| composition | Curie temperature [K], measured |
|---|---|
| Cu3Sb4U3 (I-43d) | 88 |
| Ba2MnReO6 (Fm-3m) | 110 |